Reported measurements

[measured] Ga2Te5 (I4/m): Solubility limit of In on the Ga sites of tetragonal Ga2Te5: upper end of the homogeneity range, given as x < 0.4 in Ga2-xInxTe5 (under 20% of the Ga atoms replaced by In): value = 0.4 In atoms per formula unit